Experimental results

Researchers measured EuMg2Bi2 (P-3m1, polycrystal, subtracted, 305 K) and found that its thermal conductivity is 3.9 W/(m K).
When Pb0.8Sn0.2Te0.6Se0.4 (Fm-3m, subtracted, 295 K) is measured, the thermal conductivity is 0.64 W/(m K).
Researchers measured SrHfO3 (Pnma, polycrystal, 300 K) and found that its thermal conductivity is 5.125 W/(m K).
Researchers measured Al0.3Ga0.7N (P63mc, 6-layer polytype, 1000 nm, 295 K) and found that its thermal conductivity is 8.8 W/(m K).
When SiC (P63mc, 6-layer polytype, along c, 295 K) is measured, the thermal conductivity is 273 W/(m K).
When Eu2ZnSb2 (P63/mmc, polycrystal, subtracted, 300 K) is measured, the thermal conductivity is 0.5 W/(m K).
When Cd0.97Be0.03Te (F-43m, 295 K) is measured, the thermal conductivity is 2.516 W/(m K).
Researchers measured GaSe (P-6m2, along c, 300 K) and found that its thermal conductivity is 2 W/(m K).
When Cu12Sb4S13 (I-43m, 295 K) is measured, the thermal conductivity is 0.69 W/(m K).
When ZrSe3 (P21/m, polycrystal, 82% dense, 300 K) is measured, the thermal conductivity is 5.4 W/(m K).
When NaBF4 (Cmcm, polycrystal, 95% dense, 295 K) is measured, the thermal conductivity is 0.8 W/(m K).
When SrF2 (Fm-3m, 300 K) is measured, the thermal conductivity is 9.3 W/(m K).